SbSeI is characterized by a band gap of 1.7 eV. How wide is the band gap in CdGa₄Sb₄Te? It's 0.8 eV. The accepted value for the band gap of Al0.2Ga0.8Sb is about 0.94 eV. SbTeI exhibits a band gap of 1.28 eV. The conduction band of Tl₃SbS₃ lies 1.8 eV above its valence band. Tl₇Sb₂ has no band gap: it is a metal.